How wide is the energy gap in ZnTiO₃? It's about 3.1 eV.

The conduction band of K₂ZnSe₂ lies 3.4 eV above its valence band.